Energy gap
- CeIrSn: 0 eV
- Cs5Cu3Cl6I2: 3.74 eV
- Cu(OH)Cl: 2.4 eV
- Cs4CuSb2Cl12: 1.0 eV
- Cs2SnI5.28Cl0.72: 1.38 eV
- KPb2Cl5: 4.79 eV
- CsBa2GeS4Cl: 3.33 eV
- Ca2FeClO3: 2.19 eV
- FeOCl: 1.9 eV
- CuBiSCl2: 1.44 eV